La2Ti3CuO10 (I4/mmm) by measurement -> unit cell a = 3.825 Å, c = 26.329 Å
ZnCr2Se4 (Fd-3m, cubic spinel, 300 K) by measurement -> unit cell a = 10.51 Å
SrOs4As12 (Im-3, powder, filled skutterudite) by measurement -> unit cell a = 8.561 Å
CaB5H3O10 (P21/c) by measurement -> unit cell 9.61 Å³ per atom
CuO (C2/c) by measurement -> unit cell 10.13 Å³ per atom
C5H6O4N4 (P21/c, 200 K) by measurement -> unit cell 10.26 Å³ per atom
RbC3O3 (C2/m, 223 K) by measurement -> unit cell 13.95 Å³ per atom
CsB10H13C (P21/c, 293 K) by measurement -> unit cell 10.33 Å³ per atom